Forbidden gap
- V₆C₅: 0 eV
- V₂O₅: 2.24 eV
- WS₂: 1.35 eV
- W₂Zr: 0 eV
- NaBiMoWO₈: 3.24 eV
- Nd₃WO₆Cl₃: 3.66 eV